Bandgap
- CeIrSn: 0 eV
- Sn2SbSe2I3: 1.22 eV